Band-gap energy
- CoGa₃: 0 eV
- nickel gallium sulfide: 1.5 eV
- Sr₂GaSbO₆: 3.83 eV
- mercury gallium selenide: 1.95 eV